Titanium(IV) nitride is characterized by a band gap of 0.93 eV. For Ca5Bi2(NH)2, the band gap is about 0.94 eV. Al23O27N5's band gap is 6.2 eV. Sr3SbN is a semiconductor whose band gap is 1.15 eV. Barium tantalum oxynitride (Eg = 1.8 eV) is a semiconductor. The band gap in BC2N amounts to 2.0 eV. Cerium mononitride is a metal, with no band gap. CH6BF4N3 (Eg = 6.42 eV) is an insulator. What is the band gap of CaMgZnN2? It is 2.45 eV. Neptunium mononitride is metallic, so its band gap is 0 eV.